The gap is 2.36 eV in Cs₃Sb₂Br₉, against 1.6 eV in Sn2SbS1.8Se0.2I3. The gap of Ba₄In₈Sb₁₆ is about 0.1 eV. PdSb is a metal ($E_g$ = 0 eV). GaAs0.25Sb0.75 is a semiconductor. Its gap is around 0.68 eV. What is the gap of BaOs₄Sb₁₂? It has none, as it is a metal.